LaNi2 is a metal, with no gap.

La2MnNiO6 is known to have a gap of around 1.4 eV.